Table 9. Bandgap of some solids
Material	Eg (eV)
BiSnSbO₆	2.83
CeV₂BiO₈	1.69
SnBi₂S₄	0.54
BaBiTe₃	0.26